The conduction band of potassium iodide (KI) lies 6.2 eV above its valence band.

Another example is KCeSiS4, with a bandgap of about 2.68 eV.